It takes approximately 4.81 eV to lift an electron across the bandgap of Sr₄Ta₂O₉.

How wide is the bandgap in Co₂O₃? It's 1.8 eV.

MgTi₂O₅ is known to have a bandgap of about 3.6 eV.

(Al0.11Ga0.89)2O3 is a wide-gap material. Its bandgap is approximately 4.88 eV.

Take the bandgap of Sr0.98Ba0.02SnO3 to be about 3.97 eV.

The accepted value for the bandgap of LaCrO₃ is 3.21 eV.

How wide is the bandgap in Ba₅Ta₄O₁₅? It's 3.9 eV.

The bandgap in Sr0.95Ti0.95Cu0.05O3 amounts to 3.27 eV.

With a bandgap of approximately 2.6 eV, In₂O₃(ZnO)₃ is a semiconductor.

Take the bandgap of ZnTiO₃ to be approximately 3.1 eV.